Band gap
- Ca2CdAs2: 1.0 eV
- CeRh2As2: 0 eV
- OsAs2: 0.9 eV
- GaAs0.5Sb0.5: 0.81 eV
- FeAsS: 0.78 eV
- MgSiAs2: 1.83 eV